Al2Lu
Energy gap: 0 eV

Cu1.1Al0.9Se1.9
Energy gap: 2.61 eV